Bandgap
- BaGeOS2: 4.43 eV
- BaZr0.999Bi0.001O3: 4.9 eV
- Rb2Ba(MoO4)2: 4.4 eV
- BaSe: 3.7 eV
- Ba2ScSbO6: 4.2 eV
- BaCuSF: 3.2 eV
- Ba2Cd2Cu2S5: 2.21 eV
- BaFe2Al9: 0 eV
- Ba3S(GeOS3): 3.63 eV
- BaFe2As2: 0 eV